The band gap of BaPd2As2 is 0 eV, as it is metallic.

AsSBr has a 2.5 eV band gap.